NpSn3 has no band gap: it is a metal.

The conduction band of CdSnP2 lies 1.17 eV above its valence band.